The gap of PrTi₂Al₂₀ is 0 eV, as it is metallic. With a gap of 3.44 eV, Ca0.98Mg0.02TiO3 is a wide-gap material. Zirconium titanate has a 3.65 eV gap. Ti0.96Cu0.04O2 is characterized by a gap of 3.06 eV. Ti₃GaO has no gap: it is a metal. Titanium(IV) nitride (Ti₃N₄) is a semiconductor with a gap of around 0.93 eV. Zinc orthotitanate (Zn₂TiO₄) (Eg = 3.44 eV) is a wide-gap material. Pb₂TiOF(SeO₃)₂Cl is a wide-gap material with a gap of 3.34 eV. The accepted value for the gap of Ti(SnO₂)₂ is around 1.5 eV. With a gap of approximately 3.5 eV, calcium titanium trioxide is a wide-gap material.